Band gap
- niobium triselenide: 0 eV
- OsNb: 0 eV
- Sr₅Nb₄O₁₅: 4.04 eV
- ytterbium orthoniobate: 4.9 eV
- PtNb: 0 eV
- Bi₂InNbO₇: 2.7 eV
- Nb₅SiB₂: 0 eV
- iron(III) niobate (FeNbO₄): 2.05 eV
- pentaniobium trisilicide (Nb₅Si₃): 0 eV
- Nb₃Se₁₂I: 0.2 eV